The accepted value for the band gap of Pb₄SeBr₆ is 1.6 eV.

BiOBr0.375I0.625 is known to have a band gap of around 1.76 eV.